The forbidden gap of CaTl3 is 0 eV, as it is metallic. How wide is the forbidden gap in CaB6? It's 1.0 eV. What is the forbidden gap of Ca? It has none, as it is a metal. Ca2CdTeO6 is a wide-gap material whose forbidden gap is 3.9 eV.